With a band gap of 3.0 eV, SiC (α) is a semiconductor. Ba3Si6O12N2 has a 5.25 eV band gap. Consider CdSiAs2, which has a band gap of around 1.55 eV. LaNiSi has no band gap: it is a metal. SiO2 exhibits a band gap of 9.0 eV. Cu1.95Zn1.00Ge0.37Si0.64Se4 has a band gap of 1.78 eV. What is the band gap of Na2Ba6Si46? It has none, as it is a metal. Ba2Si5N8 has a band gap of 4.43 eV. The band gap of Zr2Si is 0 eV, as it is metallic. Na2SrSiS4 has a 3.87 eV band gap.